Table 7. Band gap of some solids
Material	E_g (eV)
Tm2O3	5.4
TmCrO3	3.29
TmIn3	0
CeTmS3	1.3